The valence and conduction bands of Pb0.88Ge0.12Se are separated by 0.28 eV. In1.6Ga0.4HgSe4 (Eg = 1.69 eV) is a semiconductor. What is the bandgap of Cu3SbSe3? It is approximately 0.95 eV. Se (hexagonal) (Eg = 1.8 eV) is a semiconductor.